Pb₅(VO₄)₃Cl is known to have a bandgap of approximately 2.99 eV.

For Pb0.1Cd0.9I2, E_g = 2.96 eV.

PbFe₂Te₄ is a semiconductor whose bandgap is around 0.55 eV.

AuPb₃ is metallic, so its bandgap is 0 eV.

With a bandgap of around 2.14 eV, lead tetroxide is a semiconductor.

The bandgap of Pb₂GeSe₄ is 1.42 eV.

For lead dibromide (PbBr₂), the bandgap is 4.23 eV.

What is the bandgap of AgPbBiSe₃? It is approximately 0.48 eV.

It takes 1.26 eV to lift an electron across the bandgap of La₂PbSe₄.

Pb₂Rh has a bandgap of 0 eV. It is a metal.